The forbidden gap is 0.35 eV for CoAs2, 0 eV for CoLu3, 0 eV for LaCoAsO, 0.4 eV for CoPS, 0 eV for Co2Nb, 0 eV for U2Co3Si5, 0 eV for PdCoO2, 0 eV for Co, 0 eV for TiCo and 0 eV for LuCo2.